E_g(Ge3Bi2Te6) = 0.24 eV. It takes 2.61 eV to lift an electron across the forbidden gap of Na3BiO4. AgBi(PS3)2 is known to have a forbidden gap of approximately 1.7 eV. ZnBi12O20 is characterized by a forbidden gap of around 2.69 eV. AgBi2 has no forbidden gap: it is a metal. Bismuth tetratitanate (Bi2Ti4O11) is characterized by a forbidden gap of 3.24 eV. It takes 1.23 eV to lift an electron across the forbidden gap of KBiS2 (alloy). Be13Eu is metallic, so its forbidden gap is 0 eV. CrBe12 is a metal, with no forbidden gap. What is the forbidden gap of CeBe13? It has none, as it is a metal.